Table 4. Band gap of some solids
Material	Eg (eV)
PdH	0
(NH₄)₂PtI₆	1.36
La(OH)SO₄	5.18
RbH₃(SeO₃)₂	4.84